Some typical values of the forbidden gap are 0 eV for CsNi2Se2, 2.09 eV for Cs6Sn2Se4(PSe5)2, 3.4 eV for CsPb2Br5, 2.47 eV for Cs3Bi0.96Sb1.04Br9, 3.2 eV for Cs4Cd(BiCl6)2 and 3.9 eV for Cs4PbBr6.